How wide is the bandgap in KSrCO3F? It's 6.36 eV. How wide is the bandgap in Sr2InSbO6? It's 4.2 eV. It takes around 1.8 eV to lift an electron across the bandgap of Sr2Ti0.6Mn0.4O4. Sr2IrO4 is a semiconductor whose bandgap is around 0.62 eV. SrHgSnS4 possesses a bandgap of approximately 2.72 eV. SrCr2As2 is a metal, with no bandgap.